The conduction band of ThSO lies around 2.22 eV above its valence band. The energy gap of RbTaGeS₅ is 1.92 eV. ZnGa₆Pb₅S₁₅ is a semiconductor whose energy gap is 2.32 eV. Cu₃YS₃ (E_g = 1.78 eV) is a semiconductor. Eu₂MnGe₂S₆O possesses an energy gap of 2.34 eV. E_g(Na₈Eu₂(Ge₂S₆)₂) = 2.15 eV.